The band gap in silver bismuth selenide (AgBiSe2) amounts to around 0.6 eV.

With a band gap of about 1.3 eV, bismuth(III) sulfide is a semiconductor.

For AgPbBiTe3, the band gap is 0.28 eV.

Take the band gap of KBiP2S6 to be around 2.3 eV.

Cs3Bi2Br4.44I4.56 possesses a band gap of 2.13 eV.

BiOBr0.625I0.375 possesses a band gap of 1.84 eV.

The conduction band of bismuth dioxide (BiO2) lies 2.0 eV above its valence band.

Bi3In5 has no band gap: it is a metal.

BiRh is a metal ($E_g$ = 0 eV).

Bi4O7 is known to have a band gap of 1.82 eV.